What is the band gap of LaRuSn₃? It has none, as it is a metal.

Ruthenium diselenide is a semiconductor with a band gap of approximately 0.9 eV.

It takes 0.3 eV to lift an electron across the band gap of ruthenium diantimonide.

The valence and conduction bands of YRuO₃ are separated by 0.07 eV.

What is the band gap of PrRu₄As₁₂? It has none, as it is a metal.

La₃Ru₈B₆ has a band gap of 0 eV. It is a metal.

The band gap of RuTi is 0 eV, as it is metallic.

What is the band gap of ruthenium(IV) sulfide (RuS₂)? It is about 1.3 eV.

The band gap of LaORuP is 0 eV, as it is metallic.

For URu₂Si₂, the band gap is zero.